The energy gap is 0 eV for Mn₃B₄, 0 eV for Mn₃P, 0.95 eV for KMnCuTe₂, 1.35 eV for HoMnO₃, 3.59 eV for CdMoTeO₆ and 3.1 eV for Bi₂Mo₂O₉.